The band-gap energy is 2.62 eV for Nd4(GeS4)3, 1.86 eV for Cu1.96Zn0.99Ge0.28Si0.74Se4, 0.76 eV for Ag6Ge10P12 and 2.08 eV for Li3Ge3Se6.